Arsenic triiodide (AsI3) exhibits a band gap of about 2.08 eV.

Bismuth(I) iodide (BiI) is a narrow-gap material. Its band gap is approximately 0.14 eV.

Cs3Cu2I5 has a 3.8 eV band gap.

Take the band gap of gallium iodate (Ga(IO3)3) to be approximately 3.94 eV.